Experimental results

## AlF3 (R-3c, powder, 295 K): Pressure derivative of the bulk modulus, dK/dP, positive for stiffening on compression, from volumes up to about 12 GPa (unweighted third-order Birch-Murnaghan fit with K0 = 39 GPa; uncertainty 2.5; a weighted finite-strain fit of the same data gives 0.73)
Lab-measured results
value: 5.8 1

## N2 (Pa-3, 8 K): Mode Grüneisen parameter, -dln(frequency)/dln(volume), of the lower-frequency Tg libron of solid α-N2 at 8 K (positive: the frequency rises on compression); uncertainty ±0.10
Lab-measured results
value: 1.74 1

## HfTiO4 (Pbcn, ceramic, columbite-type (alpha-PbO2), disordered cations, 300 K): B0', third-order Birch-Murnaghan
Lab-measured results
value: 4.5 1

## FeSe (Cmme, powder, 50 K): Fractional coordinate z of Se (height above the Fe plane divided by c) at 0.204 GPa and 50 K (0.2659 at 0.028 GPa)
Lab-measured results
value: 0.2662 1